Laboratory data

## MgMoO4 (C2/m)
Experimental results
melting point: 1593 K

## CeAl2 (Fd-3m, polycrystal)
Experimental results
melting point: 1728 K

## TlBr (Pm-3m)
Experimental results
melting point: 733.1 K

## Sm2Hf2O7 (Fm-3m)
Experimental results
melting point: 2843 K